TbCrO3
Bandgap: 3.27 eV

Cd0.9432Zn0.0568Te
Bandgap: 1.55 eV

Hg3In2Te6
Bandgap: 0.72 eV

LiInTe2
Bandgap: 1.5 eV